| Compound | Eg (eV) |
|---|---|
| TlBiP₂S₆ | 1.81 |
| Zr₃Tl | 0 |
| thallium monosulfide (TlS) | 0.9 |
| thallium arsenic selenide | 1.3 |
| Tl₄PbTe₃ | 0.19 |
| Tl₂GeSe₃ | 1.7 |